It takes 4.93 eV to lift an electron across the band gap of DyNbO₄.

NbAs has no band gap: it is a metal.